Some typical values of the band-gap energy are 3.5 eV for Mn₄Ta₂O₉, 2.41 eV for Rb₂MnP₂Se₆, 2.6 eV for MnZn(GeN₂)₂ and 0.7 eV for NaSn0.5Mn0.5S2.